Values from experiment

compound & method & band gap [eV] \\
\hline
Cr2CdSe4 (Fd-3m, 300 K) & experiment & 1.3 \\